## CdTe (F-43m): Solubility limit of Ni in Bridgman-grown CdTe, as the fraction x of Cd replaced in Cd1-xNixTe; NiTe precipitates form at higher Ni content
Experimental results
value: 0.005 fraction of Cd sites